| Compound | $E_g$ (eV) |
|---|---|
| CaFe₂O₄ | 1.9 |
| Ba₃FeS₄Cl | 1.65 |